{"formula": "TiCoSb (F-43m)", "source": "measured", "longitudinal speed of sound [km/s]": 5.699}
{"formula": "NaCl (Fm-3m)", "source": "measured", "longitudinal speed of sound [km/s]": 4.56}
{"formula": "Fe2SiO4 (Fd-3m, polycrystal, 96.5% dense, 293 K)", "source": "measured", "longitudinal speed of sound [km/s]": 7.77}
{"formula": "Co (P63/mmc, polycrystal)", "source": "measured", "longitudinal speed of sound [km/s]": 5.73}